PbTe0.65Se0.35's bandgap is 0.3 eV. RbSc(SeO3)2 is a wide-gap material. Its bandgap is 4.9 eV.